| Compound | Gap (eV) |
|---|---|
| Li2ZnGeSe4 | 2.5 |
| CsZnErSe3 | 2.63 |
| Cu1.92Zn0.98Ge0.18Si0.85Se4 | 1.95 |
| Cu1.93Zn0.98Si1.03Se4 | 2.22 |
| Li0.95Zn0.05Ge1.95Ga0.05N3 | 3.81 |
| Zn2SiO4 | 5.4 |
| Sr(ZnSb)2 | 0.27 |
| Eu(ZnAs)2 | 1.12 |
| LaZn3P3 | 0.4 |
| ZnCd3O4 | 2.8 |